With a band gap of approximately 1.8 eV, Bi2O2NCN is a semiconductor. CdCNi3 has a band gap of 0 eV. It is a metal. How wide is the band gap in C10H4N4S4? It's 2.61 eV. E_g(Cu(NCS)2) = 1.3 eV.